| composition | unit cell, experimental |
|---|---|
| Cr2.9799Fe0.0301Si0.99 (Pm-3n) | a = 4.556 Å |
| BaSb2O6 (P-31m, 294 K) | a = 5.304 Å, c = 5.76 Å, 15.59 Å³ per atom |